Table 2. Bandgap of some solids
Material	Eg (eV)
CeIr₃	0
K₂Ce(PO₄)₂	2.46
CePd₂Al₃	0
CeNiGe₃	0